Table 9. Band gap of some solids
Material	$E_g$ (eV)
Mg2Ge0.4Si0.6	0.75
bismuth silicon oxide	3.25
CePtSi₃	0
pentatitanium trisilicide (Ti₅Si₃)	0